Table 1. Band gap of some solids
Material	$E_g$ (eV)
Nb3B2	0
ErB4Rh4	0
YCo3B2	0
hafnium monoboride	0
AlSnBO4	3.73
yttrium tetraboride	0